| Material | Bandgap (eV) |
|---|---|
| Sn4Ir | 0 |
| Cs2SnAs2Se9 | 1.45 |
| Bi12SnO20 | 2.86 |
| AgInSnSe4 | 0.94 |
| ScV6Sn6 | 0 |
| SnTe(PbSe)4 | 0.14 |